For CsHgYSe₃, the band gap is around 2.54 eV.

The accepted value for the band gap of CuInS0.8Se1.2 is 1.09 eV.

Going from SnS0.1Se0.9 to Cs₅P₅Se₁₂, the band gap rises from 0.86 eV to 2.17 eV.